Some typical values of the band gap are 0 eV for CoSe2, 2.25 eV for CoTiO3, 4.6 eV for LiCoPO4 and 3.35 eV for CoCl2.